K4GeP4S12 is known to have a bandgap of 3.0 eV.

Nb2P5 is a metal, with no bandgap.